PbGa2GeS6 has a wider gap (2.37 eV) than PbSe0.5Te0.5 (0.3 eV).

PbSe possesses a gap of 0.27 eV.

It takes approximately 2.4 eV to lift an electron across the gap of Pb0.9Cd0.1I2.